ZnHg₃S₂Cl₄ has a 2.65 eV band gap. The conduction band of Rb₆(PS₅)(P₂S₁₀) lies around 2.3 eV above its valence band. Another example is Li₂CdSiS₄, with a band gap of about 3.76 eV. SnS₂'s band gap is 2.2 eV. Another example is Cu₃AsS₄, with a band gap of 1.24 eV. GaS has a 2.5 eV band gap. The conduction band of BiCuSO lies approximately 1.07 eV above its valence band. CaCe₂S₄ exhibits a band gap of 2.15 eV. Consider CuAgZnSnS₄, which has a band gap of 1.4 eV. For Tl₂Hg₃S₄, the band gap is around 2.05 eV.